Laboratory data

Q: What unit cell has been measured for FeH10N2Cl5O (Pnma)?
A: a = 13.71 Å, b = 9.92 Å, c = 7.02 Å, 12.6 Å³ per atom.